thorium(IV) phosphide (Th3P4)
Forbidden gap: 0.43 eV

RhTh
Forbidden gap: 0 eV

Sn3Th
Forbidden gap: 0 eV

thorium disilicide (ThSi2)
Forbidden gap: 0 eV

ThSO
Forbidden gap: 2.22 eV

Os3Th7
Forbidden gap: 0 eV

AlTh2
Forbidden gap: 0 eV

Ir3Th
Forbidden gap: 0 eV

Rh3Th7
Forbidden gap: 0 eV

ThPt2
Forbidden gap: 0 eV